Bandgap
- Cu₃SbSe₃: 0.95 eV
- CsAgPSe₃: 2.55 eV
- LaFS0.11Se0.89: 2.23 eV
- PdSbSe: 0 eV